Experiment gives TaC (Fm-3m, polycrystal, load 0.05 N, 300 K) a nanoindentation hardness of 14 GPa. Experiment gives Ti0.82V0.18C (Fm-3m, load 0.006 N) a nanoindentation hardness of 32 GPa. Experiments find that HfZrTaNbC4 (Fm-3m, 99% dense) has a nanoindentation hardness of 36 GPa. Experiments find that Ga2O3 (Pna21, (001) face) has a nanoindentation hardness of 18 GPa.